Ca₂Sb₂O₂S₃ possesses a forbidden gap of approximately 2.36 eV.

How wide is the forbidden gap in Ba₂ThCu₂S₅? It's approximately 1.86 eV.

The conduction band of Ag₃SbS₃ lies about 1.8 eV above its valence band.

The forbidden gap of SrLaCuS₃ (1.86 eV) is narrower than that of Er₂S₃ (2.58 eV).

KSbP₂S₆ has a forbidden gap of 2.9 eV.

Another example is CsCuS₆, with a forbidden gap of 2.2 eV.

RbHfCuS₃ is a semiconductor with a forbidden gap of approximately 1.7 eV.

Consider Tl₂S, which has a forbidden gap of approximately 1.2 eV.

SnS0.34Se1.66 has a 1.41 eV forbidden gap.